$E_g$(Cd4GeSe6) = 1.77 eV.

Cd4HgTe5 possesses a forbidden gap of 1.05 eV.

CdTe is a semiconductor with a forbidden gap of 1.48 eV.

LaCd3P3 has a 0.73 eV forbidden gap.